CuIr2S4
Band gap: 0.15 eV

Cu2WO4
Band gap: 1.97 eV

BaCu2S2
Band gap: 2.3 eV

Ti0.96Cu0.04O2
Band gap: 3.06 eV